Consider BGGSe (BaGa2GeSe6), which has a band gap of 2.22 eV.

Ce(AgGe)2 is a metal ($E_g$ = 0 eV).

Iron germanium sulfide (Fe2GeS4) is a semiconductor with a band gap of approximately 1.36 eV.

Sr1.31Pb0.69GeSe4 has a band gap of about 1.65 eV.

Germanium disulfide is a wide-gap material whose band gap is 3.4 eV.

The accepted value for the band gap of Li2HgGeSe4 is 2.27 eV.

Cs2ZnGe3Te8 exhibits a band gap of 1.07 eV.

For K4GeP4S12, $E_g$ = 3.0 eV.

The conduction band of cesium germanium iodide (CsGeI3) lies about 1.6 eV above its valence band.

Fe2Ge2La has no band gap: it is a metal.